Mo3Re
Energy gap: 0 eV

Ce2Re3Si5
Energy gap: 0 eV

ReSi2
Energy gap: 0.13 eV

VRe3
Energy gap: 0 eV

U3Sb4Rh3
Energy gap: 0 eV

LaRhSi
Energy gap: 0 eV